Some typical values of the gap are 3.28 eV for ErCrO₃, 3.27 eV for TbCrO₃, 1.8 eV for Ag₂CrO₄, 1.4 eV for HgCr₂S₄, 3.21 eV for GdCrO₃ and 0 eV for IrCr₃.